CsInTe2
Band gap: 2.16 eV

Al0.28In1.72Se3
Band gap: 2.0 eV

In2Ge2O7
Band gap: 4.43 eV

Ga0.878In0.122As0.113Sb0.887
Band gap: 0.58 eV

Ba5In4Bi5
Band gap: 0 eV

Ce2PdIn8
Band gap: 0 eV